Values from experiment

By experiment, one obtains for Co1.625Mn0.375FeGe (Fm-3m, 5 K) a saturation moment per atom of 1.35 μB.
Measurements on CeAgAs2 (Pbcm, orthorhombic ordered variant of HfCuSi2 type, 2 K) yield a saturation moment per atom of 0.3 μB.
By experiment, one obtains for MnCo2Ge (Fm-3m, polycrystal, 5 K) a saturation moment per atom of 1.272 μB.
By experiment, one obtains for MnB (Pnma, 10 K) a saturation moment per atom of 0.92 μB.